Zn0.76Ga0.24N0.24O0.76
Band gap: 2.83 eV

ZnSiP2
Band gap: 2.1 eV

Cu1.96Zn0.99Ge0.28Si0.74Se4
Band gap: 1.86 eV

BaSrZnWO6
Band gap: 3.5 eV

Li2ZnSiS4
Band gap: 3.9 eV

ZnGaTe2
Band gap: 1.2 eV

Zn(IO3)2
Band gap: 3.9 eV

SrZnSnS4
Band gap: 2.83 eV

Zn2NBr
Band gap: 3.28 eV

Zn5CdSe6
Band gap: 2.43 eV